| Compound | Bandgap (eV) |
|---|---|
| ZnGa2GeN4 | 3.02 |
| Cs2MgGe3Se8 | 2.04 |
| Ag2SrGeS4 | 1.73 |
| BeGeN2 | 4.9 |